NaAlSi3O8 (P-1) by measurement -> elastic constant C11 68.3 GPa
CaNdGa3O7 (P-421m, 295 K) by measurement -> elastic constant C11 169 GPa
Sr(NO3)2 (Pa-3, 293 K) by measurement -> elastic constant C11 42.55 GPa
NaCl (Fm-3m, B1 rocksalt, 300 K) by measurement -> elastic constant C11 49.8 GPa
RbBr (Fm-3m, at 4.2 K, on a single crystal) by measurement -> elastic constant C11 38.6 GPa
Nb0.63Mo0.37 (Im-3m, 298 K) by measurement -> elastic constant C11 313.2 GPa
FeTi (Pm-3m, B2 (CsCl type)) by measurement -> elastic constant C11 310 GPa
Fe (Im-3m, 0 K) by measurement -> elastic constant C11 243.1 GPa
MgO (Fm-3m, rock salt, 300 K) by measurement -> elastic constant C11 299 GPa
LiTaO3 (R3c, 296 K) by measurement -> elastic constant C11 233.3 GPa
NbO2 (I41/a, 295 K) by measurement -> elastic constant C11 433 GPa
AlN (P63mc, 300 K) by measurement -> elastic constant C11 410.5 GPa